Reported measurements

NbC (Fm-3m, give or take 0.4, from the normal state's heat capacity, on a pressed powder) by measurement -> Sommerfeld coefficient 3 mJ/(mol K²)
ThN (Fm-3m) by measurement -> Sommerfeld coefficient 3.1 mJ/(mol K²)
Bi2Pt (Pa-3, by relaxation calorimetry, on a single crystal) by measurement -> Sommerfeld coefficient 2 mJ/(mol K²)
NbGe2 (P6222, by heat capacity, on a single crystal) by measurement -> Sommerfeld coefficient 7.35 mJ/(mol K²)
V3Sb2 (R-3m, at low temperatures, from the heat capacity, on a polycrystal) by measurement -> Sommerfeld coefficient 18.5 mJ/(mol K²)
CeRh3C (Pm-3m, roughly, below 10 K, from the heat capacity, on a polycrystal) by measurement -> Sommerfeld coefficient 5 mJ/(mol K²)
IrTe2 (C2/m, at low temperatures, from the heat capacity, on a polycrystal) by measurement -> Sommerfeld coefficient 1.8 mJ/(mol K²)
LaRh3Si2 (Imma, below about 7 K, from the heat capacity, on a polycrystal) by measurement -> Sommerfeld coefficient 3 mJ/(mol K²)
LuCoC2 (Amm2, from 1.7 to 7.7 K, from the heat capacity, on a single crystal) by measurement -> Sommerfeld coefficient 5.9 mJ/(mol K²)
UIr (P21/c) by measurement -> Sommerfeld coefficient 49 mJ/(mol K²)
Ga3Pu (P63/mmc, by specific heat measurements) by measurement -> Sommerfeld coefficient 220 mJ/(mol K²)
ZrB12 (Fm-3m, at low temperatures, from the heat capacity, on a single crystal) by measurement -> Sommerfeld coefficient 4.42 mJ/(mol K²)
K (Im-3m, from the heat capacity) by measurement -> Sommerfeld coefficient 2.08 mJ/(mol K²)
CeSi2 (I41/amd, roughly, by heat capacity measurements) by measurement -> Sommerfeld coefficient 100 mJ/(mol K²)
ScS (Fm-3m, below 9 K, from the specific heat, on a polycrystal) by measurement -> Sommerfeld coefficient 5.17 mJ/(mol K²)
EuIr2Si2 (I4/mmm, at low temperatures, from the heat capacity, on a single crystal) by measurement -> Sommerfeld coefficient 33 mJ/(mol K²)